Reported measurements

In0.525Ga0.475As (F-43m, film, zinc blende, tetragonally strained, optical absorption, 4 K) by measurement -> band gap 0.8 eV
Cd0.99914V0.00086Se (P63mc, wavelength-modulated reflectivity, 8 K) by measurement -> band gap 1.83 eV
InCuS2 (F-43m, UV-vis absorption) by measurement -> band gap 1.45 eV
ZnS0.914Te0.086 (F-43m, film, band-edge peak of the photoluminescence excitation spectrum) by measurement -> band gap 3.33 eV
B0.006Ga0.994As (F-43m, photoreflectance, 295 K) by measurement -> band gap 1.43 eV
Sr2TiO3F2 (P4/nmm, powder, diffuse reflectance, 295 K) by measurement -> band gap 3.36 eV
TiO2 (P42/mnm, powder, diffuse reflectance) by measurement -> band gap 2.98 eV
Al0.877Ga0.123N (P63mc, band-edge photoluminescence) by measurement -> band gap 5.6 eV
Ni0.938Li0.062O (R-3m, diffuse reflectance) by measurement -> band gap 3.89 eV
GaTe (C2/m, roughly, extrapolated from 10 K, by photoreflectance, on a single crystal) by measurement -> band gap 1.79 eV
NbFeSb (F-43m, at an unstated temperature, from high-temperature transport measurements) by measurement -> band gap 0.51 eV
AgInSe2 (I-42d, powder, optical band gap) by measurement -> band gap 1.2 eV
SnO1.946N0.054 (P42/mnm, nanostructure, UV-vis diffuse reflectance) by measurement -> band gap 3.1 eV
MoTe2 (P63/mmc, 2H, infrared measurement at ambient conditions, 300 K) by measurement -> band gap 0.88 eV
AgBi(PSe3)2 (R-3, nanostructure, 50 nm, optical transmittance, 300 K) by measurement -> band gap 1.46 eV
AgGaS2 (I-42d, optical absorption edge) by measurement -> band gap 2.64 eV
Zn1.002Te0.970Sb0.028 (F-43m, film, optical transmission) by measurement -> band gap 2.2 eV
Li4WO5 (Fm-3m, UV-Vis diffuse reflectance) by measurement -> band gap 4.0 eV
SnSe (Pnma, nanostructure, diffuse reflectance) by measurement -> band gap 0.92 eV
Ga2O3 (R-3c, film, XPS energy-loss onset) by measurement -> band gap 5.41 eV
CaSnO3 (Pnma, powder, diffuse reflectance) by measurement -> band gap 4.6 eV